For HfZn2, the bandgap is zero.

The conduction band of K4Hf3Se14 lies 2.02 eV above its valence band.

Hf2Se3S is characterized by a bandgap of about 1.35 eV.

Another example is BaHf0.057Zr0.943S3, with a bandgap of around 1.87 eV.

HfIrSi is metallic, so its bandgap is 0 eV.

HfS0.8Se1.2 is known to have a bandgap of around 1.54 eV.